| Crystal | Band gap (eV) |
|---|---|
| Ga1.8In0.2O3 | 4.36 |
| In3GaAs4 | 0.57 |